Reported measurements

[measured] LaCoO3 (R-3c, polycrystal): Ferromagnetic transition temperature with 30% of the Co replaced by Ni (undoped LaCoO3 showed no transition): value = 54 K
[measured] Sr3CdIrO6 (R-3c, powder): Temperature of the antiferromagnetic susceptibility maximum with all Cd replaced by Mg (x = 1, Sr3MgIrO6), lower than the 22 K Neel temperature of Sr3CdIrO6; the exact Neel temperature of the Mg compound is not settled: value = 13 K
[measured] Eu(AlGa)2 (I4/mmm): Néel temperature (antiferromagnetic order of Eu) with Ga on about 34% of the Al (4d) sites, EuGa2.68Al1.32; lowered from 19.0 K in ordered EuGa2Al2: value = 15.4 K
[measured] FeGe (P6/mmm, film, 17 nm): Néel temperature (antiferromagnetic order) of a 17 nm thick (0001)-oriented kagome FeGe film on a 2 nm Fe buffer, read from an extremum in resistivity; lower than the 410 K quoted for the bulk crystal: value = 397 K
[measured] InCuTe2 (I-42d, powder): Cation order-disorder temperature of CuInTe2 on heating: the chalcopyrite (I-42d) Cu/In order is lost to a cation-disordered phase (not to CuAu-type P-4m2 order), below melting at 1051 K: value = 942 K
[measured] Nb3Rh (Pm-3n): Superconducting transition temperature with Au in place of 30% of the Rh, up from 2.64 K in pure Nb3Rh: value = 4.6 K
[measured] LaCrO3 (Pm-3m, powder): Néel temperature of G-type antiferromagnetic order (spins along the hexagonal c axis) in the rhombohedral R-3c phase of LaCrO3, stabilised by a pressure of 5.5 GPa: value = 329 K
[measured] MnP (Pnma, film, 100 nm): Onset temperature, on cooling, of the ferromagnetic to helical (screw) transition in a polycrystalline MnP nanorod film about 100 nm thick on Si(100); approximate. The helical phase is fully established only below about 50 K, the bulk transition temperature; the authors ascribe the higher onset to the nanorod shape: value = 100 K